Table 7. Gap of some solids
Material	E_g (eV)
yttrium sesquichloride	1.14
CsCdYSe₃	2.54
Rh₂Y₃	0
Y₃GaS₆	2.88
Y6Ge2.5S14	1.71
yttrium (Y)	0
YZnAsO	1.9
yttrium phosphate	8.1
yttrium sesquicarbide (Y₂C₃)	0
Y₂I₂C₂	0